| Material | E_g (eV) |
|---|---|
| Hg₃AsS₄Cl | 2.41 |
| K₂Ag₂Sn₂S₆ | 2.43 |
| SnC₂(SN)₂ | 3.37 |
| SnS0.3Se0.7 | 0.91 |
| Eu₃S₄ | 1.7 |
| La₃Ge₂S₈I | 3.1 |